The forbidden gap in Na2ZnGe2S6 amounts to around 3.25 eV. Another example is Na4SnS4, with a forbidden gap of approximately 3.25 eV. NaAu(IO3)4 is a semiconductor. Its forbidden gap is about 2.6 eV. Eg(Na6ZnSe4) = 3.0 eV.